With a bandgap of about 0.23 eV, Cd3As1.32P0.68 is a narrow-gap material.

BaPd₂As₂ is a metallic conductor, and has no bandgap.

Uranium diarsenide has a bandgap of 0 eV. It is a metal.

For YbNi₄As₂, the bandgap is zero.

Cobalt monoarsenide is a metallic conductor, and has no bandgap.

IrAsSb is a narrow-gap material. Its bandgap is 0.4 eV.